Some typical values of the energy gap are 2.35 eV for BiFeWO₆, 0.66 eV for Fe₂SiSe₄, 2.36 eV for Cu0.65Ga0.615Ge0.375S2, 2.28 eV for Cd₂GaAgS₄, 1.35 eV for ZnGa₂Te₄, 0 eV for Mo₈Ga₄₁, 1.86 eV for TlGaSn₂Se₆, 1.9 eV for Ga0.51In0.49P, 0.68 eV for GaAs0.25Sb0.75 and 2.19 eV for Ga0.8In1.2Se3.